CuRh2Se4 is a metal (E_g = 0 eV). TaSe2 is a metal, with no band gap. Take the band gap of Na4SnSe4 to be 2.17 eV. The valence and conduction bands of Al0.66In1.34Se3 are separated by 2.2 eV.